BaIn₂O₄ possesses a band gap of about 2.8 eV.

For Ti₂In₅, the band gap is zero.

What is the band gap of indium monosulfide (InS)? It is 1.9 eV.

For InMo₃Se₃, the band gap is zero.

What is the band gap of Ag₂In₂GeSe₆? It is approximately 1.55 eV.

Nb₃In is a metallic conductor, and has no band gap.

AISe possesses a band gap of approximately 1.23 eV.

For AgIn₅Te₈ (alloy), $E_g$ = 0.99 eV.

SmInO₃ is characterized by a band gap of approximately 4.12 eV.

In₄S₅'s band gap is about 0.9 eV.